| Crystal | Gap (eV) |
|---|---|
| LiIn2CuSe4 | 1.5 |
| CuAlSe2 | 2.67 |
| CuNb3O8 | 1.3 |
| LiVCuO4 | 2.15 |
| CsCuS6 | 2.2 |
| KCu4S2Te | 0 |